compound	value (lab-measured) [GPa]
InAs (P63mc, nanostructure): Hydrostatic pressure (±0.7 GPa) at which wurtzite InAs nanowires transform on compression to a high-pressure phase, tentatively assigned as rocksalt	11.6
Cu (Fm-3m, film): Shock pressure at which fcc copper is seen transforming to bcc on the principal Hugoniot, where the temperature is about 3900 K (uncertainty 21 GPa; not a room-temperature transition pressure)	182
Sr(FeAs)2 (I4/mmm): Approximate critical pressure at which the antiferromagnetic (spin-density-wave) ordering temperature of SrFe2As2, 205 K at ambient pressure, and the coupled orthorhombic distortion are suppressed to zero	4.8
MgNi3C (Pm-3m, powder, 295 K): Highest pressure reached at room temperature, with the cubic Pm-3m structure kept throughout (no peak splitting or supercell reflections); a lower bound on any transition pressure, not a transition	32
BN (P63mc, powder, 295 K): Resistance of wurtzite BN's volume to pressure: isothermal bulk modulus B0 = -V dp/dV at zero pressure, from a second-order Birch-Murnaghan fit (dB0/dp fixed at 4) to cell volumes up to about 20 GPa at room temperature	392
PbSe (Fm-3m, powder, 298 K): Hydrostatic pressure at which rock-salt PbSe begins to transform to the orthorhombic high-pressure phase PbSe-II on compression at 298 K (first appearance of its Bragg peaks)	5.16
MoSe2 (P-6m2, film, 1 layer): Pressure above which the neutral exciton emission of monolayer MoSe2 on diamond splits in two on compression, assigned to the direct-to-indirect gap change (K-Lambda crossover of the conduction band minimum)	3.7
Fe (Im-3m, 300 K): Elastic constant C66 = (C11 - C12)/2 of iron after the change from bcc to hcp (epsilon), under 33 GPa of pressure at 300 K; the value for the hcp phase itself, not a difference	170
CoPdO2 (R-3m, powder): Resistance of the cell volume to hydrostatic pressure, as the zero-pressure bulk modulus B0 = -V dP/dV, fitted to X-ray cell volumes below 10 GPa; a shrinks faster than c, so c/a rises with pressure	224
BaFe2As2 (I4/mmm, powder, tetragonal to collapsed tetragonal, 300 K): tetragonal to collapsed tetragonal, average of hysteresis inflection points	27
YbH2 (Pnma, powder): Pressure (quasi-hydrostatic compression, not uniaxial stress) at which orthorhombic Pnma ytterbium dihydride, measured as the deuteride, starts to transform to the hexagonal P63/mmc phase on raising the pressure near room temperature; the sluggish transition ends slightly above 26 GPa	20
TeO3 (R-3c, powder): Pressure up to which the ambient VF3-type (R-3c) structure is seen to persist on room-temperature compression; this is the highest pressure reached, so a lower bound on any transition (no pressure medium)	110
Si3N4 (P63/m): Tensile stress along the c axis [0001] at which a beta-Si3N4 single crystal fractures at room temperature (approximate; peak surface stress in microcantilever bending, tension positive)	20
HgSe (F-43m, powder): Pressure at which the cinnabar phase first appears on compressing zinc blende HgSe with 30.2% of its Se replaced by S (the onset pressure itself, not a shift from pure HgSe)	0.97
Hf (P63/mmc): Elastic constant C11 of the high-temperature bcc (beta) phase of Hf, which forms from hcp Hf on heating (value for the bcc phase itself, not a difference)	131
CdS (Fm-3m): Bulk modulus B0 = -V dP/dV of rock-salt CdS, extrapolated to zero pressure from its measured room-temperature compression curve, with B0' = 4.36 (positive: the volume shrinks as pressure rises)	86.7
Se (R-3m, powder, 295 K): Pressure above which the hexagonal lattice constant a of beta-Po-type Se stops shrinking and grows on further compression, while c goes on shrinking	120
SnCl2 (Pnma, powder, cotunnite to Co2Si-type, 300 K): onset of gradual cotunnite to Co2Si transition (complete by 33 GPa)	17
CuIr2S4 (Fd-3m, powder, triclinic Phase III, 300 K): Phase II to Phase III (both triclinic)	9.3
TiOCl (P21/m, low-temperature dimerized FeOCl-type, 6 K): structural transition from spin-Peierls to incommensurate charge-density-wave phase	13.1
P3N5 (Imm2, powder, 295 K): Zero-pressure bulk modulus B0 of gamma-P3N5, from the fall of cell volume under pressure between 0 and 32.6 GPa at room temperature (third-order Birch-Murnaghan fit, B0' = 6.6; uncertainty 3 GPa)	116
Ga2O3 (C2/m, powder): Pressure at which the CaIrO3-type (Cmcm) phase of Ga2O3 was seen after laser heating, starting from C2/m powder. It forms from the intermediate Rh2O3(II) phase, which persists to 108 GPa at 2300 K, so this is an upper bound on that transition pressure	164
Si3N4 (Fd-3m, powder): Volume compression of spinel Si3N4 under pressure, given as the zero-pressure bulk modulus K0 = -V dP/dV (positive: the cell shrinks), from the ambient-temperature equation of state with K0' = 4 and V0 = 8.29 A^3 per atom; uncertainty 5 GPa	308
CaO (Fm-3m, powder, 295 K): Pressure at which CsCl-type (B2, Pm-3m) CaO turns back into rocksalt (B1) on decompression at room temperature	59.8